The bandgap is 3.39 eV for Ga0.999Eu0.001N, 2.0 eV for Ga0.25Al0.75As, 4.15 eV for Li3GaN2 and 0.56 eV for Ga0.832In0.168As0.134Sb0.866.